[measured] PrCoO3 (Pnma, 295 K): bulk modulus = 168 GPa
[measured] ZrFe2 (Fd-3m): bulk modulus = 148 GPa
[measured] MnOOH (P21/c, powder, manganite, 300 K): bulk modulus = 100 GPa
[measured] Fe2SiO4 (Fd-3m): bulk modulus = 196 GPa
[measured] SmBi (Fm-3m, powder): bulk modulus = 68 GPa
[measured] Y2O3 (Ia-3, nanostructure, C-type cubic bixbyite, 300 K): bulk modulus = 144 GPa
[measured] Mo2C (Pbcn, by high-pressure x-ray diffraction): bulk modulus = 307 GPa
[measured] TaInO4 (P2/c, powder): bulk modulus = 179 GPa
[measured] NH4As4O6Br (P6/mmm): bulk modulus = 25 GPa
[measured] La2.81Te4 (I-43d, 295 K): bulk modulus = 50 GPa
[measured] BaF2 (Fm-3m, 298 K): bulk modulus = 58 GPa
[measured] V15Nb (Im-3m): bulk modulus = 165 GPa